AgMnO2's band gap is about 1.43 eV.

ZnAg has a band gap of 0 eV. It is a metal.

The valence and conduction bands of RbZnAgS2 are separated by 2.05 eV.

AgHgAsS3 (Eg = 1.9 eV) is a semiconductor.

Ag2BaGeSe4 is known to have a band gap of 1.57 eV.

For AgAlO2, the band gap is approximately 2.95 eV.

For Ag2PbGeS4, Eg = 1.68 eV.

AgCdAsS3 is known to have a band gap of approximately 2.2 eV.

For Ba2CoO2Ag2Se2, the band gap is approximately 1.49 eV.

Ag3Sn is a metal, with no band gap.